Values from experiment

formula	value (measured) [Ni fraction of the metal atoms]
Fe2P (P-62m): Ni fraction x in (Fe1-xNix)2P above which the measured magnetization is zero; the total moment falls monotonically as Ni replaces Fe	0.8